Table 3. Energy gap of some solids
Material	Eg (eV)
CuTaO₃	2.23
GdAl₃(BO₃)₄	7.08
Bi₃TiNbO₉	3.1
Er₂Ti₂S₂O₅	1.94
YPO₄	8.1
Sr₃SiO	0.84